Mg2V2O7 (P21/c) | lab-measured | unit cell a = 6.599 Å, b = 8.406 Å, c = 9.472 Å